Sr2SnS5
Band gap: 2.38 eV

K2Na2Sn3S8
Band gap: 2.38 eV

cadmium tin arsenide
Band gap: 0.26 eV

YbZnSn
Band gap: 0 eV

Tl2SnS3
Band gap: 1.44 eV

Li2MnSn3S8
Band gap: 1.28 eV

Li2CoSnS4
Band gap: 2.42 eV

CsGaSnS4
Band gap: 3.02 eV

SnS0.3Se0.7
Band gap: 0.91 eV

SnTaS2
Band gap: 0 eV